Ir5Th has no band gap: it is a metal. What is the band gap of B2Ir3Th? It has none, as it is a metal. Ir3Lu has a band gap of 0 eV. It is a metal. It takes 1.1 eV to lift an electron across the band gap of iridium diphosphide. The band gap of LaIrP is 0 eV, as it is metallic. Take the band gap of Ir6In32S21 to be 1.48 eV. GeIrTi is a metallic conductor, and has no band gap. Ce2IrIn8 has no band gap: it is a metal. $E_g$(SrIr4In2Ge4) = 0.25 eV. Ge7Ir3 is metallic, so its band gap is 0 eV.